With a band gap of 1.2 eV, lanthanum tungsten nitride is a semiconductor.

It takes 3.16 eV to lift an electron across the band gap of Li0.2Zn0.8Ge1.2Ga0.8N3.